zinc iron oxide (ZnFe₂O₄)
Band gap: 1.9 eV

EuC₄O₄
Band gap: 2.64 eV

BaSrInO₃F
Band gap: 4.08 eV

Nb₅OPt₃
Band gap: 0 eV

Sr₃SiO
Band gap: 0.84 eV

K₄Ce₂Ta₁₀O₃₀
Band gap: 2.3 eV